The gap is 2.71 eV for BiYWO6, 0 eV for YPd2Si2, 0 eV for YGe and 0 eV for YBi.